The conduction band of KMnCuTe2 lies approximately 0.95 eV above its valence band.

For KOs2O6, the band gap is zero.

With a band gap of 2.34 eV, KYbSiS4 is a semiconductor.

The band gap in K2SnAs2S6 amounts to approximately 1.89 eV.

KSrPS4 is a wide-gap material with a band gap of 3.92 eV.

K2Cu2Sn2Se6's band gap is 1.04 eV.